For Sr₂MoO₄, the bandgap is zero. Dimolybdenum nitride is a metal (Eg = 0 eV). Take the bandgap of La₂MoO₆ to be 3.65 eV. Mo₇Ir₃ has no bandgap: it is a metal. Molybdenum phosphide (MoP) has no bandgap: it is a metal. The accepted value for the bandgap of Y₂Mo₄O₁₅ is around 3.5 eV. HoMo₆S₈ is metallic, so its bandgap is 0 eV. For Rb₂Ba(MoO₄)₂, Eg = 4.4 eV. NdMo₆Se₈ is a metal (Eg = 0 eV). Fe₂Mo₃O₈ is characterized by a bandgap of around 1.0 eV.